| Compound | Band gap (eV) |
|---|---|
| BaZn2As2 | 0.23 |
| Cu3AsS4 | 1.24 |
| PrZnAsO | 1.9 |
| BaCo2As2 | 0 |